Energy gap
- Ni2Mo3O8: 1.7 eV
- Li0.031Ni0.969O: 3.84 eV